Table 7. Band-gap energy of some solids
Material	E_g (eV)
Ba₄Ge₃S₉Cl₂	2.91
Tl₂Ge₂S₅	2.6
(K₃I)SmB₁₂(GaS₄)₃	2.35
K₃GeS₃(OH)(H₂O)	3.7
SnS0.1Se0.9	0.86
K₃Ta₂S₁₁	2.21
Mo₆S₈	0
PbS	0.41
RuS1.95	1.36
KCu₃S₂	1.46